Table 7. Band gap of some solids
Material	E_g (eV)
BiSCl	1.89
Bi2O3 (α)	2.85
NaBiMoWO8	3.24
Cs3Bi2I6Cl3	2.07